Values from experiment

compound, source, value [1e-5 1/kbar]
"Si2N2O (Cmc21): Average linear compressibility along c, -(1/c) dc/dP, between ambient pressure and 23 kbar (positive means that the axis shortens under pressure); uncertainty 2 in the same unit", experimental, 25